FeS (P4/nmm, powder, 298 K) | lab-measured | unit cell a = 3.684 Å, c = 5.033 Å